Table 2. Forbidden gap of some solids
Material	$E_g$ (eV)
LaOBiS₂	1.0
LaScO₃	6.0
NaMnPO₄	5.18
Sn0.97Ni0.03O2	3.76